Ba2TbBiO6
Energy gap: 0.92 eV

PbTb2Te4
Energy gap: 0.49 eV

terbium chromite (TbCrO3)
Energy gap: 3.27 eV

terbium(III) oxide
Energy gap: 3.8 eV

RbTb2CuSe4
Energy gap: 1.62 eV

GaTe0.6Se0.4
Energy gap: 1.78 eV

indium sesquitelluride
Energy gap: 1.0 eV

CsTe2O6
Energy gap: 1.36 eV

cerium sesquitelluride (Ce2Te3)
Energy gap: 1.2 eV

CsZnDyTe3
Energy gap: 2.12 eV